For GdBi2ClO4, the gap is 2.34 eV.

E_g(Y3GaO6) = 5.49 eV.

YbFO (YbFeO3) has a wider gap (2.1 eV) than Tb4O4Se3 (1.38 eV).

Another example is Ni0.5Zn0.5Fe2O4, with a gap of around 2.02 eV.

Another example is ferric iodate, with a gap of 2.1 eV.

BiOIO3 is a wide-gap material whose gap is 3.2 eV.

The gap of lanthanum monoxide (LaO) is 0 eV, as it is metallic.

Al23O27N5 is an insulator whose gap is 6.2 eV.

The gap in SrCu2O2 amounts to 3.3 eV.